LiBO2 is characterized by a band gap of 7.56 eV.

With a band gap of 2.82 eV, Zn0.9Ga0.1N0.1O0.9 is a semiconductor.